Some typical values of the band gap are 0.94 eV for AgInSnSe4, 1.8 eV for MgSrSnSe4, 0.14 eV for SnTe(PbSe)4, 3.12 eV for Na2SrSnS4, 0.9 eV for SnSe, 3.87 eV for Cs2SnCl5.6Br0.4, 2.3 eV for MgSnN2, 1.57 eV for BaCu2Ge0.3Sn0.7Se4, 0 eV for Pd2YSn and 2.78 eV for K2Au2SnS4.